The band gap of MoAs2 is 0 eV, as it is metallic. NiMoO4 (C2/m) has a 2.2 eV band gap. Mo is metallic, so its band gap is 0 eV. Mo2GaC is a metallic conductor, and has no band gap. MoB2 is a metal ($E_g$ = 0 eV). What is the band gap of Sr2MoO4? It has none, as it is a metal. Mo3Re has no band gap: it is a metal. Sr2FeMoO6 is a metal, with no band gap. For MoC, the band gap is zero. The band gap in Bi2MoO6 amounts to 2.7 eV.